| Compound | Eg (eV) |
|---|---|
| Ag₂ZrF₂(SeO₃)₂ | 3.12 |
| AgLu(MoO₄)₂ | 3.08 |
| Y0.667Cu3Ti4O12 | 1.8 |
| Ba₃In₂O₆ | 2.8 |
| NdO | 0 |
| Ag₂WO₄ | 3.21 |